Band gap
- Ca6As1.01Sb0.99N2: 1.5 eV
- SrPtAs: 0 eV
- AsI3(S8)3: 2.31 eV
- As3W2: 0 eV
- PtAs2: 0.5 eV
- CaAs3: 0.17 eV
- As4S4: 2.5 eV
- Tl3AsSe3: 1.3 eV
- FeAs2: 0.2 eV
- As2O3: 4.0 eV